Cd0.2995Hg0.7005Te has a 0.23 eV forbidden gap. BaHgSnS4's forbidden gap is 2.77 eV. Cs2Hg6S7's forbidden gap is 1.63 eV. BaHg is a metal, with no forbidden gap. The forbidden gap of HgO is 2.2 eV. HgCl2 exhibits a forbidden gap of around 4.4 eV.